The conduction band of OsP2 lies 1.2 eV above its valence band.

HfOsP is metallic, so its forbidden gap is 0 eV.

PrOs4Sb12 has no forbidden gap: it is a metal.

NaOsO3 is a narrow-gap material. Its forbidden gap is approximately 0.1 eV.

Mo3Os is a metal, with no forbidden gap.

Y3Os4Ge13 is a metal, with no forbidden gap.